Laboratory data

Researchers measured HfAl (Cmcm) and found that its melting point is 2073 K. When Cu3SbS4 (I-42m, powder) is measured, the melting point is 905 K. When Ba2ScNbO6 (Pm-3m) is measured, the melting point is 2438 K. Researchers measured CoCu2SnS4 (I-42m) and found that its melting point is 1191 K. Researchers measured Na3SbS3 (P213, powder) and found that its melting point is 875 K. When PrCd (Pm-3m, polycrystal) is measured, the melting point is 1276 K. Researchers measured CaAl2O4 (P21/c) and found that its melting point is 1873 K. Researchers measured H2SeO4 (P212121) and found that its melting point is 331 K. Researchers measured ScAg (Pm-3m, polycrystal) and found that its melting point is 1523 K. Researchers measured SrO (Fm-3m) and found that its melting point is 2804 K. Researchers measured NdBO3 (P-1, polycrystal) and found that its melting point is 1843 K. When Pr13Cd58 (P63/mmc, polycrystal) is measured, the melting point is 1143 K. When Te (P3121) is measured, the melting point is 723 K. Researchers measured CoSi (P213) and found that its melting point is 1728 K. Researchers measured CuInTe2 (F-43m) and found that its melting point is 1062 K. Researchers measured WB2 (P63/mmc) and found that its melting point is 2638 K.